The forbidden gap is 8.7 eV for magnesium orthosilicate, 2.34 eV for Ce2SiS5, 0 eV for ytterbium dirhodium disilicide (YbRh2Si2), 0 eV for SmPt3Si, 1.95 eV for Cd4SiSe6, 4.11 eV for LiGaSiS4, 4.96 eV for Ca2Si5N8, 0 eV for MgPtSi, 0 eV for Re3Si5Y2 and 0 eV for Ir4Lu5Si10.